When Ni0.7Mn0.3 (Fm-3m) is measured, the unit cell is a = 3.615 Å.
When Zn0.5Co0.5S (P63mc, nanostructure) is measured, the unit cell is a = 3.8 Å, c = 6.22 Å.
Researchers measured SnPd3 (Pm-3m, polycrystal) and found that its unit cell is a = 3.974 Å.
When Ba9Nb2CN10O (P-1) is measured, the unit cell is 20.44 Å³ per atom.
When AsS (C2/c) is measured, the unit cell is 25.08 Å³ per atom.
Researchers measured Y2Au5F21 (P2/c) and found that its unit cell is 15.16 Å³ per atom.
Researchers measured AsS (P21/c, 293 K) and found that its unit cell is 24.98 Å³ per atom.
When CePdIn4 (Cmcm) is measured, the unit cell is a = 4.535 Å, b = 16.856 Å, c = 7.308 Å.